formula & method & value [A per unit Ta mole fraction] \\
\hline
Ta (Im-3m): Slope of the bcc Ta-Ti lattice constant with Ta mole fraction x, from the linear fit a = 3.275 A + 0.027 A * x to earlier published measurements including pure Ta; positive means that replacing Ta by Ti shrinks the cell, by 0.00027 A per at.% Ti & experiment & 0.027 \\